| compound | value [at.% W], experimental |
|---|---|
| TiCo (Pm-3m, polycrystal, 1273 K): Maximum solubility of W in B2 TiCo at 1273 K, approximate, in per cent of all atoms (saturated phase Co53.9Ti44.3W1.8, in equilibrium with bcc W and Co2Ti) | 1.8 |